Laboratory data

C10H7N5O2 (Cc, 293 K) | measured | unit cell 10.8 Å³ per atom
Er5(GeSb)2 (Cmce) | measured | unit cell a = 14.81 Å, b = 7.82 Å, c = 7.86 Å